Ba2In2Si3O10S is a wide-gap material with an energy gap of about 4.64 eV. For Al0.28In1.72Se3, E_g = 2.0 eV. For Cd(InTe2)2, the energy gap is about 1.15 eV. InSbMoO6 is a semiconductor with an energy gap of approximately 2.9 eV.